For Cu2.05Mn0.98Sn0.99Se4, the band gap is approximately 1.21 eV. NpSn₃ is a metal, with no band gap. The band gap in Nb₂SnO₆ amounts to about 2.3 eV. Take the band gap of Cs2SnCl2.57Br3.43 to be 3.51 eV.